ReSi1.75 has a gap of 0.15 eV.

Rhenium is a metal ($E_g$ = 0 eV).

Re2Y has a gap of 0 eV. It is a metal.

Al6Re is a metallic conductor, and has no gap.

Re2Zr is a metal, with no gap.

For Bi3Re3O11, the gap is zero.

The gap of TaReSi is 0 eV, as it is metallic.

Another example is RbBe2BO3F2, with a gap of around 8.18 eV.

The gap of Rb2Ba(MoO4)2 is around 4.4 eV.

The gap in RbAgSe4 amounts to 1.58 eV.